It takes approximately 2.22 eV to lift an electron across the band gap of BGGSe. Ga4Fe3 is a metallic conductor, and has no band gap. For cobalt gallate (CoGa2O4), the band gap is 3.55 eV. YbGa5Co is metallic, so its band gap is 0 eV. Ga0.4In1.6Se3 is a semiconductor whose band gap is around 2.04 eV. Calcium thiogallate (CaGa2S4) has a 4.2 eV band gap. Y3GaO6 exhibits a band gap of 5.49 eV. For gallium(II) sulfide, the band gap is around 2.5 eV. Eg(In0.8Ga1.2HgSe4) = 1.89 eV. YGG is an insulator whose band gap is about 6.6 eV.